| Material | E_g (eV) |
|---|---|
| silver dimolybdate (Ag2Mo2O7) | 2.63 |
| Cu0.2Ag0.8InTe2 | 0.93 |
| Pd3Ag2S | 0 |
| RbAgSe4 | 1.58 |
| Ag2ZrF2(SeO3)2 | 3.12 |
| silver chromium dioxide (AgCrO2) | 1.68 |
| silver orthoperiodate | 1.4 |
| SrLiAl3N4 | 4.7 |
| lithium aluminum nitride (Li3AlN2) | 4.4 |
| LaAl3Pd2 | 0 |